compound & method & unit cell \\
\hline
H8C3S2N2 (P21/c, 293 K) & experiment & 10.41 Å³ per atom \\
KNaEuTaO5 (P4/nmm, 294 K) & experiment & a = 5.688 Å, c = 8.226 Å, 14.78 Å³ per atom \\
Rb2CoH12Se2O14 (P21/c, 293 K) & experiment & 11.69 Å³ per atom \\
Na2Cu3O(SO4)3 (C2/c, powder, monoclinic, 300 K) & experiment & a = 17.317 Å, b = 9.4 Å, c = 14.393 Å \\
Mn2Fe3Si3O12 (Ia-3d) & experiment & a = 11.73 Å, 10.09 Å³ per atom \\
Mn3CoN0.74 (Pm-3m, 295 K) & experiment & a = 3.872 Å \\
ScNiSi (Pnma, powder) & experiment & b = 3.989 Å \\
Ba2NdNbO6 (C2/m) & experiment & 15.69 Å³ per atom \\
MnSiN2 (Pna21, powder, orthorhombic wurtzite-derived (beta-NaFeO2 type), Pna21 setting, 295 K) & experiment & a = 5.266 Å, b = 6.519 Å, c = 5.073 Å \\
Mn2GeS4 (Pnma) & experiment & a = 12.796 Å, b = 7.454 Å, c = 6.034 Å, 20.55 Å³ per atom \\
NaMgSb (P4/nmm) & experiment & a = 4.653 Å \\
BaSb2O6 (P-31m, 294 K) & experiment & a = 5.304 Å, c = 5.76 Å, 15.59 Å³ per atom \\
ZnGeN2 (Pna21, powder) & experiment & b = 6.44 Å \\
Li2AlAg (F-43m) & experiment & a = 6.35 Å \\
LaSb (Fm-3m, powder) & experiment & a = 6.49 Å \\
VCrNbTaWB5 (Cmcm) & experiment & a = 3.18 Å, b = 8.374 Å, c = 3.066 Å \\
MnTlAs3S6 (P31c, 294 K) & experiment & a = 9.639 Å, c = 6.456 Å, 23.61 Å³ per atom \\
Rb2PdCl4 (P4/mmm) & experiment & a = 7.242 Å, c = 4.356 Å \\
Li2B2S5 (Cmcm) & experiment & a = 15.864 Å, b = 6.433 Å, c = 6.862 Å, 19.45 Å³ per atom \\
Ba0.996La0.004Ti0.999Fe0.001O3 (P4mm, doped, tetragonal perovskite, 300 K) & experiment & a = 3.993 Å, c = 4.032 Å \\
Al5Ni6Ge (Pm-3m) & experiment & a = 2.889 Å \\
KAlH6O2F6 (Pa-3) & experiment & a = 8.647 Å, 10.10 Å³ per atom \\
TiPd2Sn (Fm-3m, powder, cubic MnCu2Al-type full Heusler, 300 K) & experiment & a = 6.335 Å \\
ZnPH6C6N2O4 (P21/c, 100 K) & experiment & 10.00 Å³ per atom \\
Cr2NiS4 (C2/m, powder, 286 K) & experiment & b = 3.407 Å \\
C5H7N11O6 (P-1, 150 K) & experiment & a = 6.843 Å, b = 7.191 Å, c = 12.012 Å \\
HfPdSb (Pnma, powder) & experiment & a = 6.754 Å \\
GdNi4Cu (P6/mmm) & experiment & a = 4.931 Å, c = 3.981 Å \\
YCrO3 (Pnma, powder) & experiment & a = 5.521 Å, b = 7.532 Å, c = 5.24 Å \\
ErAuAl4Ge2 (R-3m) & experiment & a = 4.207 Å, c = 30.717 Å \\
KTaO3 (Pm-3m, cubic perovskite) & experiment & a = 3.988 Å \\
SmTiClO3 (C2/m) & experiment & 15.44 Å³ per atom \\